The band gap in InBO3 amounts to 5.3 eV.

With a band gap of 3.54 eV, K2Ti4O9 is a wide-gap material.